Dicalcium stannide (Ca₂Sn) is characterized by a band gap of approximately 0.9 eV. Another example is Cd0.5Ca0.5O, with a band gap of 2.83 eV. Another example is CaMg₂AlN₃, with a band gap of approximately 3.54 eV. Another example is calcium stannate (CaSnO₃), with a band gap of about 4.4 eV. For dicalcium silicide (Ca₂Si), Eg = 0.9 eV. Calcium diantimonide is a metal (Eg = 0 eV). Ca6Sb0.94Bi1.06N2 is known to have a band gap of around 1.1 eV. CaTa₄O₁₁ has a band gap of approximately 4.4 eV. The valence and conduction bands of dicalcium stannate (Ca₂SnO₄) are separated by around 5.05 eV. Eg(LiCAF (LiCaAlF₆)) = 12.65 eV.